Values from experiment

## DyPd2Pb (Fm-3m)
Measured results
unit cell: a = 6.76 Å